Ag2S (monoclinic)
Bandgap: 1.0 eV

CsAgCdS2
Bandgap: 2.42 eV